composition	value (experimental) [wt% Ta]
Hf (P63/mmc, polycrystal): Solubility limit of Ta in hcp (alpha) Hf at the monotectoid temperature of 1050 degC, given as the Hf-rich end of the monotectoid isotherm	5.5